Laboratory data

[measured] VO (Fm-3m, 298 K): standard entropy = 39 J/(mol K)